Table 8. Band gap of some solids
Material	Eg (eV)
SnS0.4Se1.6	1.41
KSrPS₄	3.92
CoC₂(SN)₂	3.2
Nb₂CS₂	0
Na₂ZnSn₂S₆	2.71
RbHfCuS₃	1.7